Table 3. Band gap of some solids
Material	E_g (eV)
W5SiB2	0
YbCu2Si2	0
Si0.096Ge0.882Sn0.022	0.74
CaSiN2 (orthorhombic)	4.16
MgSiO3	8.8
YIr2Si2	0